AgF is known to have a bandgap of about 2.8 eV. For Ag2S (monoclinic), the bandgap is 1.0 eV. CeAgSb2 is a metallic conductor, and has no bandgap. The bandgap in Ag2MnSnS4 amounts to around 2.0 eV. The accepted value for the bandgap of Cs2FeAgCl6 is about 1.55 eV. The conduction band of Ag2SO3 lies about 3.31 eV above its valence band.